CsZnDyTe3 has a gap of 2.12 eV. Cd0.877Zn0.123Te is a semiconductor whose gap is approximately 1.58 eV. CeZn is a metallic conductor, and has no gap. Mn0.47Zn0.53SiN2 ($E_g$ = 3.8 eV) is a wide-gap material. LaZn3P3's gap is around 0.4 eV. What is the gap of Zn0.83Cd0.17Se? It is around 2.49 eV.